UO2
Band gap: 2.1 eV

UAl2
Band gap: 0 eV

U3Ir
Band gap: 0 eV

UAsSe
Band gap: 0 eV

UCo2
Band gap: 0 eV

UB2C
Band gap: 0 eV

UPt2Si2
Band gap: 0 eV

UPt3
Band gap: 0 eV

UGe2
Band gap: 0 eV

U2SnRh2
Band gap: 0 eV